CaMnO₃ is a semiconductor. Its band gap is 1.55 eV.

The accepted value for the band gap of Li₂ZrTeO₆ is 4.06 eV.

AlSnBO₄ ($E_g$ = 3.73 eV) is a wide-gap material.

For PdRhO₂, the band gap is zero.

YMnO₃ is a semiconductor whose band gap is about 1.28 eV.

BaTaO₂N is a semiconductor whose band gap is 1.8 eV.

Ca₂MgSi₂O₇ has a band gap of 7.0 eV.

BiFeWO₆'s band gap is approximately 2.35 eV.

K₃WO₃F₃ is characterized by a band gap of 4.3 eV.

LaMnPO exhibits a band gap of approximately 1.0 eV.